| Material | Eg (eV) |
|---|---|
| Cs2TiAg2S4 | 2.44 |
| CuAl | 0 |